Another example is (Al0.17Ga0.83)2O3, with a band gap of 4.98 eV. BGGSe has a wider band gap (2.22 eV) than Ga0.6In0.4As (0.9 eV). Consider Ga0.938In0.062As0.059Sb0.941, which has a band gap of 0.64 eV.